The bandgap of CoBi3 is 0 eV, as it is metallic. How wide is the bandgap in CuCl? It's around 3.4 eV. Eg(Rb2SnCl6) = 4.42 eV. SiH0.8O0.1Cl0.1 (Eg = 2.53 eV) is a semiconductor.